The band gap in GaN amounts to 3.4 eV. E_g(Al0.8Ga0.2Sb) = 1.49 eV. Ga0.877In0.123As0.112Sb0.888 is characterized by a band gap of 0.58 eV. The accepted value for the band gap of CoGa₂O₄ is 3.55 eV.